Measured properties

compound	unit cell (measured)
ZrMo2O8 (C2/c)	13.0 Å³ per atom
Li2Ge4O9 (Pca21, 90 K)	a = 15.83 Å, b = 4.63 Å, c = 9.3 Å, 11.4 Å³ per atom
C7H10AgN3O3 (P-1, 298 K)	9.5 Å³ per atom
Tm2Ni1.78In (P4/mbm, 7.2 K)	a = 7.29 Å, c = 3.58 Å
Cu6SnWS8 (F-43m, polycrystal)	a = 10.82 Å
NaSr3Be3B3O9F4 (R3m, 93 K)	a = 10.45 Å, c = 8.31 Å, 11.4 Å³ per atom
LiMoS2 (P-1)	15.0 Å³ per atom
C26H16S2 (P21/c, 173 K)	a = 6.79 Å, b = 10.68 Å, c = 12.73 Å
Zr2Ni2Sn (P42/mnm)	a = 7.03 Å, c = 6.8 Å
Rb2WBr6 (Fm-3m)	a = 10.49 Å, 32.1 Å³ per atom
Gd2Cu1.9Co0.1In (P4/mbm, 300 K)	a = 7.52 Å, c = 3.8 Å
Lu (P63/mmc)	a = 3.5 Å, c = 5.55 Å, 29.5 Å³ per atom
Ni0.2Cu0.8Fe2O4 (Fd-3m)	a = 8.41 Å
MgFe2O4 (Fd-3m, 298 K)	a = 8.4 Å
BaTi4O9 (Pmmn, powder)	a = 3.8 Å, b = 14.53 Å, c = 6.29 Å
ScCoP (Pnma)	a = 6.27 Å, b = 3.75 Å, c = 7.05 Å
NaMnAs (P4/nmm, powder, 14 K)	a = 4.2 Å
ZnCr0.5Fe1.5O4 (Fd-3m, 295 K)	a = 8.42 Å
RbScO2 (P63/mmc)	a = 3.25 Å, c = 12.79 Å, 14.6 Å³ per atom
TbCoO3 (Pnma, powder, orthorhombic perovskite Pbnm, Pbnm setting, 5.5 K)	a = 5.2 Å, b = 5.39 Å, c = 7.41 Å
Cr0.4Fe1.6O3 (R-3c)	a = 5.03 Å, c = 13.69 Å
H10C4SO2F4 (Pbcm, 128 K)	a = 4.64 Å, b = 13.17 Å, c = 13.5 Å, 9.8 Å³ per atom
Cu3As (I-43d)	a = 9.61 Å, 13.9 Å³ per atom
Er1.015Mn0.985O3 (P63cm)	a = 6.11 Å, c = 11.43 Å
Ba2ZnO3 (C2/c)	17.4 Å³ per atom
EuNbO3 (Imma, 90 K)	a = 5.67 Å, b = 8.02 Å, c = 5.69 Å, 12.9 Å³ per atom
BaRh2P2 (I4/mmm, ThCr2Si2-type tetragonal)	a = 3.93 Å, c = 12.57 Å
BaYAgSe3 (Cmcm, 115 K)	a = 4.24 Å
TlCdZrF7 (Cmcm)	b = 11.1 Å
CaAl2SiH4O8 (I41/a)	a = 4.95 Å, c = 23.27 Å, 8.9 Å³ per atom
Sm0.67Y0.33S (Fm-3m, rock salt (NaCl type), gold phase, 300 K)	a = 5.69 Å
NaTcO4 (I41/a, 296 K)	a = 5.33 Å, c = 11.85 Å